Table 3. Band gap of some solids
Material	$E_g$ (eV)
UPtGa5	0
MnU6	0